The bandgap of TiSiRu2 (0.24 eV) is narrower than that of Cs2TiBr2I4 (1.04 eV). Bi12TiO20 has a bandgap of 3.1 eV. The bandgap in Cs2Sn0.5Ti0.5Br6 amounts to 1.82 eV. Titanium aluminide is a metal ($E_g$ = 0 eV). For Cs2TiI2Br4, the bandgap is 1.38 eV.